Reported measurements

Experiment gives Li2SO4 (P21/c, by solid-state NMR, for S) a field gradient asymmetry of 0.91. Experiment gives SiO2 (P41212, for O) a field gradient asymmetry of 0.125.